Zn2BHO4 is known to have a bandgap of about 5.33 eV. Li0.5Zn0.5Ge1.5Ga0.5N3's bandgap is approximately 3.27 eV. Zinc oxide possesses a bandgap of 3.35 eV. Na2Zn2S3's bandgap is 3.6 eV. CaZn2N2 has a bandgap of 1.9 eV. Consider Sr2ZnGe2O7, which has a bandgap of approximately 4.31 eV.